The band gap is 4.3 eV for BaPS3, 1.1 eV for ScP, 3.7 eV for Zn2PN3, 0.8 eV for RuPAs, 0.17 eV for As0.72P0.28, 0.56 eV for InAs0.81P0.19, 2.02 eV for CdP2, 0.73 eV for LaCd3P3, 2.3 eV for Rb6(PS5)(P2S10) and 0 eV for Mo8P5.